LiGaSe2 is characterized by a band gap of 3.57 eV.

CeAl2Ga2 is a metallic conductor, and has no band gap.

PuCoGa5 is a metal (Eg = 0 eV).

The band gap is 2.34 eV in Zn0.9Mn0.1Ga2Se4, against 0.81 eV in GaAs0.5Sb0.5.

GaV is a metal, with no band gap.